{"formula": "LaAlO3 (R-3c, 10 K): Photon energy at the peak (approximate) of the broad sub-gap photoluminescence band assigned to oxygen vacancies in LaAlO3; an emission energy, not a level measured from a band edge (the absorption edge is at about 5.6 eV)", "source": "lab-measured", "value [eV]": 2.8}
{"formula": "AgGaSe2 (I-42d): Experimental band-gap bowing parameter b of Ag1-xCuxGaSe2, defined by Eg(x) = x Eg(CuGaSe2) + (1-x) Eg(AgGaSe2) - b x(1-x); positive means the gap lies below the linear average", "source": "lab-measured", "value [eV]": 0.28}
{"formula": "GeO2 (P3121, polycrystal): Effective activation energy for thermal dissociation (ionisation, probably as a deep donor) of neutral muonium, the light analogue of H, in the centre assigned to muonium trapped at an oxygen vacancy (H on an O site). Dilute limit; the centre disappears between 500 and 700 K; positive means energy is needed", "source": "lab-measured", "value [eV]": 0.9}
{"formula": "GaAs (F-43m, film): Optical absorption onset of GaAs doped with carbon to 4.1e20 free holes per cm3 (the onset energy itself, which includes both gap narrowing and the Fermi level's shift into the valence band)", "source": "lab-measured", "value [eV]": 1.53}
{"formula": "SiC (P63mc, 4-layer polytype): activation energy for electron emission to the conduction band from the S1 trap, the shallower of two acceptor levels assigned to the silicon vacancy in 4H-SiC", "source": "lab-measured", "value [eV]": 0.4}
{"formula": "SnSe2 (P-3m1, nanostructure, 7 layers): Photon energy of the excitonic absorption feature (local transmittance minimum, above the indirect gap) of a 7-layer SnSe2 flake; it moves to higher energy as layers are added", "source": "lab-measured", "value [eV]": 2.21}
{"formula": "Pt (Fm-3m, surface, (111) face, fcc): work function change relative to clean Pt(111), 3 ML Ag, saturation value, area average", "source": "lab-measured", "value [eV]": -1.37}
{"formula": "CdTe (F-43m): Band-gap bowing parameter b of CdTe(1-x)S(x), S replacing Te, in Eg = (1-x)Eg(CdTe) + x Eg(CdS) - b x(1-x); one b for the whole CdTe-CdS range, not the dilute limit. Positive b puts the gap below the straight line, so a little S lowers CdTe's gap (measured by K. Wei, Pollak et al. 1999)", "source": "lab-measured", "value [eV]": 1.84}